compound, source, unit cell
Bi2SO2 (Pnnm), experimental, c = 3.84 Å
Mo0.926Re0.074 (Im-3m), experimental, a = 3.14 Å
Pb0.589Cd0.292Sr0.119F2 (Fm-3m), experimental, a = 5.76 Å
EuAu4.75In1.25 (I4/mmm), experimental, "a = 7.16 Å, c = 5.53 Å"
K3Bi (P63/mmc), experimental, "a = 6.18 Å, c = 10.93 Å, 45.2 Å³ per atom"
"Sm3Ag4Sn4 (Immm, powder)", experimental, "a = 4.6 Å, b = 7.32 Å, c = 15.3 Å"
Ta5P3 (Pnma), experimental, "a = 25.32 Å, b = 3.4 Å, c = 11.46 Å, 15.4 Å³ per atom"
"AlVTe2O8 (P21/c, 298 K)", experimental, 13.1 Å³ per atom
LaAs (Fm-3m), experimental, "a = 6.15 Å, 29.1 Å³ per atom"
SiC (P3m1), experimental, "a = 3.08 Å, c = 25.18 Å, 10.3 Å³ per atom"
"PrVGe3 (P63/mmc, polycrystal)", experimental, "a = 6.23 Å, c = 5.66 Å"
"SrLi2SiS4 (I-42m, 296 K)", experimental, a = 6.47 Å
PrSi2 (I41/amd), experimental, "a = 4.18 Å, c = 13.73 Å"
Ti (P63/mmc), experimental, "a = 2.95 Å, c = 4.68 Å, 17.6 Å³ per atom"
Sr3NaTaO6 (R-3c), experimental, "a = 9.79 Å, c = 11.61 Å"
"C0.972B0.028 (Fd-3m, doped, cubic diamond)", experimental, a = 3.58 Å
"C17H24CoN14 (C2/c, 296 K)", experimental, 9.7 Å³ per atom
"LuPt2Sn (P63/mmc, powder, 295 K)", experimental, c = 8.88 Å
MgCO3 (R-3c), experimental, "a = 4.63 Å, c = 15 Å, 9.3 Å³ per atom"
CaHg1.25Sn0.75 (P6/mmm), experimental, "a = 4.86 Å, c = 3.7 Å"
"K2Pd3Se4 (Fddd, powder)", experimental, b = 26.2 Å
Nb3Rh0.50Ir0.50 (Pm-3n), experimental, a = 5.13 Å
HgV2(P2O7)2 (P-1), experimental, "a = 4.85 Å, b = 6.89 Å, c = 8.08 Å"
LiNb3(Bi2O7)2 (C2/c), experimental, "a = 13.04 Å, b = 7.65 Å, c = 12.22 Å"
NbNiB (Cmcm), experimental, "a = 3.27 Å, b = 13.45 Å, c = 3.12 Å, 11.4 Å³ per atom"
YbTaO4 (P2/c), experimental, 12.0 Å³ per atom
"LiH3C3SNO3F3 (P21/c, 173 K)", experimental, 12.7 Å³ per atom
Nd2Zr3Mo9O36 (R-3c), experimental, "a = 9.8 Å, c = 58.47 Å, 16.2 Å³ per atom"
Lu2Ni3B6 (Cmmm), experimental, "a = 7.63 Å, b = 8.62 Å, c = 3.44 Å, 10.3 Å³ per atom"
UCo3B2 (P6/mmm), experimental, "a = 4.96 Å, c = 3.07 Å, 10.9 Å³ per atom"
"C2O4N4S3 (C2/c, 293 K)", experimental, 15.6 Å³ per atom
"AgPbSbS3 (Fm-3m, 298 K)", experimental, a = 5.76 Å